Reported measurements

According to lab measurements, SrCo2Al9 (P6/mmm, at low temperatures, from the heat capacity, on single crystals) has a Sommerfeld coefficient of 5 mJ/(mol K²). In the laboratory, SrRuO3 (Pnma, from 1 to 7 K, by relaxation calorimetry, on a polycrystal) shows a Sommerfeld coefficient of 30 mJ/(mol K²). According to lab measurements, UMn2Ge2 (I4/mmm, from 2 to 20 K, from the heat capacity, on a single crystal) has a Sommerfeld coefficient of 31 mJ/(mol K²). According to lab measurements, O4RhSr2 (I41/acd, from 1.5 to 7 K, from the heat capacity, on a single crystal) has a Sommerfeld coefficient of 18 mJ/(mol K²). According to lab measurements, CeRu3Si2 (P6/mmm) has a Sommerfeld coefficient of 39 mJ/(mol K²). According to lab measurements, CeRu4Sb12 (Im-3, roughly) has a Sommerfeld coefficient of 80 mJ/(mol K²). In the laboratory, UPb3 (Pm-3m) shows a Sommerfeld coefficient of 110 mJ/(mol K²). According to lab measurements, NbAs (I41md, give or take 0.01, below 7 K, by thermal relaxation calorimetry, on three single crystals together) has a Sommerfeld coefficient of 0.09 mJ/(mol K²). According to lab measurements, CeSb2 (Cmce, roughly) has a Sommerfeld coefficient of 50 mJ/(mol K²). In the laboratory, AlLa (Cmcm, from the low-temperature heat capacity, on a single crystal) shows a Sommerfeld coefficient of 2 mJ/(mol K²). In the laboratory, LaRu4P12 (Im-3, from the heat capacity) shows a Sommerfeld coefficient of 44 mJ/(mol K²). In the laboratory, CeCu2Ge2 (I4/mmm, in the antiferromagnetic state, towards 0 K) shows a Sommerfeld coefficient of 100 mJ/(mol K²).